SrY2S4 is a wide-gap material whose bandgap is 3.1 eV. How wide is the bandgap in Ba3ScInO5Cu2S2? It's around 2.41 eV. Another example is IrS2, with a bandgap of 0.9 eV. Consider BiSBr, which has a bandgap of about 1.88 eV. As2S3 has a wider bandgap (2.5 eV) than Tl2Sn2S5 (1.17 eV).